formula, source, unit cell
PuS (Fm-3m), measured, "a = 5.53 Å, 21.14 Å³ per atom"
YGa (Cmcm), measured, "a = 4.302 Å, b = 10.86 Å, c = 4.073 Å"
GdMnPO (P4/nmm), measured, "a = 3.933 Å, c = 8.51 Å"
TiFe0.9Al0.1 (Pm-3m), measured, a = 2.996 Å
Sn0.833Sb0.167Au (P63/mmc), measured, "a = 4.34 Å, c = 5.513 Å"
NaYO2 (Fm-3m), measured, a = 4.791 Å
"BaH2O2 (P21/c, 10 K)", measured, 12.65 Å³ per atom
"Cr2Si2Te6 (R-3, powder, layered rhombohedral, hexagonal setting)", measured, "a = 6.772 Å, c = 20.671 Å"
YPt2 (Fd-3m), measured, "a = 7.607 Å, 18.34 Å³ per atom"
"C7H8N2OS2 (P-1, 294 K)", measured, 11.48 Å³ per atom
Gd2TeO6 (P212121), measured, "a = 5.325 Å, b = 9.16 Å, c = 10.046 Å, 13.61 Å³ per atom"
ZrC0.96 (Fm-3m), measured, a = 4.698 Å
"C2H4N2Br (P21/c, 173 K)", measured, 11.88 Å³ per atom
CuH6N2Cl2 (Cmcm), measured, "a = 7.688 Å, b = 10.645 Å, c = 5.736 Å, 10.67 Å³ per atom"
"YBiO3 (Fm-3m, ceramic, defective fluorite-type cubic)", measured, a = 5.428 Å
"C2H10N2OS3W (P21/c, 293 K)", measured, a = 8.819 Å